Zr4Al3 is a metallic conductor, and has no bandgap.

Al6Re has no bandgap: it is a metal.

The bandgap of AlOs is 0 eV, as it is metallic.

CePd2Al has a bandgap of 0 eV. It is a metal.